Al2NiTb (Cmcm, of the Tb moments, with ferrimagnetic order below 11.0 K, by magnetic measurements, on a polycrystal, for Tb) | measured | Néel temperature 21.5 K
MnSb2O6 (P-31m, give or take 0.5, by magnetic susceptibility and specific heat, on a powder) | measured | Néel temperature 8.5 K
CoRh2S4 (Fd-3m, of the Co moments, for Co) | measured | Néel temperature 418 K
TbGe2Pt (Immm, where only one of two Tb sublattices orders, by magnetic and neutron diffraction measurements) | measured | Néel temperature 24.2 K
EuGe12Pt4 (Im-3, by specific heat, on a polycrystal) | measured | Néel temperature 1.78 K
EuRhGe3 (I4mm, by susceptibility and heat capacity, on a single crystal) | measured | Néel temperature 11.3 K
TbNi2P2 (I4/mmm, of the Tb moments, by neutron diffraction, on a powder, for Tb) | measured | Néel temperature 10.2 K
Gd2Sn2O7 (Fd-3m) | measured | Néel temperature 1 K
CaFe4As3 (Pnma, from the resistivity and thermal conductivity, on a single crystal) | measured | Néel temperature 88 K
RbMnF4 (P21/c) | measured | Néel temperature 3.7 K
YbRh2Si2 (I4/mmm, by electrical resistivity, on a single crystal) | measured | Néel temperature 0.07 K
ErPd2Si2 (I4/mmm, roughly, by neutron diffraction, on a single crystal) | measured | Néel temperature 4.2 K
MnCuSb (F-43m, roughly, from the magnetic susceptibility, on a polycrystal) | measured | Néel temperature 50 K
In3Pu (Pm-3m, by nuclear quadrupole resonance) | measured | Néel temperature 14 K
TbRu4P12 (Im-3, of the Tb moments, by magnetic susceptibility, on a polycrystal, for Tb) | measured | Néel temperature 20 K
EuSn3 (Pm-3m, by specific heat and thermal expansion, on a single crystal) | measured | Néel temperature 36.4 K
Ho2Ni2Pb (Cmmm, of the Ho moments, from bulk measurements, for Ho) | measured | Néel temperature 7 K
Ho3Cu4Sn4 (Immm, by neutron diffraction, on a powder, on one Ho site, the other ordering at 3.3 K) | measured | Néel temperature 7.6 K
Tb2S3 (Pnma, the upper of two transitions) | measured | Néel temperature 12.5 K
NaV(SiO3)2 (C2/c) | measured | Néel temperature 19 K
GePdU (Pnma, becoming ferromagnetic below 28 K) | measured | Néel temperature 50 K
ErCo2Si2 (I4/mmm, of the Er moments, for Er) | measured | Néel temperature 6 K
Ni(AsO3)2 (P-31m) | measured | Néel temperature 30 K
Gd(SiNi)2 (I4/mmm, of the Gd moments, for Gd) | measured | Néel temperature 14.5 K